Measured properties

Ce(CuGe)2 (I4/mmm, powder) | measured | unit cell a = 4.17 Å, c = 10.2 Å
RbLiBr2 (Cmcm) | measured | unit cell a = 4.364 Å, b = 15.12 Å, c = 7.654 Å, 31.56 Å³ per atom
Ag2NiScF7 (Imma, powder) | measured | unit cell a = 7.463 Å, b = 10.54 Å, c = 7.771 Å
NaHg2IO2 (P6222) | measured | unit cell a = 6.667 Å, c = 10.054 Å, 21.50 Å³ per atom
C8H8NO2 (P-1, 296 K) | measured | unit cell 9.31 Å³ per atom
LaTmS3 (Pnma, 193 K) | measured | unit cell a = 16.45 Å, b = 3.988 Å, c = 21.215 Å, 23.19 Å³ per atom
NdH22C4O10Cl3 (P-1, 293 K) | measured | unit cell 9.65 Å³ per atom
InH6Cl3O3 (P21/c, 200 K) | measured | unit cell 14.26 Å³ per atom
Mg0.975Al0.102Si0.922O2.974 (Pnma, doped, orthorhombic distorted perovskite, 300 K) | measured | unit cell a = 4.936 Å, b = 6.92 Å, c = 4.776 Å
C2H3S (R-3, 120 K) | measured | unit cell a = 16.088 Å, c = 5.197 Å, 10.79 Å³ per atom
Ca2As3Pb3ClO12 (P63/m) | measured | unit cell a = 10.14 Å, c = 7.185 Å, 15.23 Å³ per atom
KMg2V3Cu2O12 (C2/c) | measured | unit cell 12.31 Å³ per atom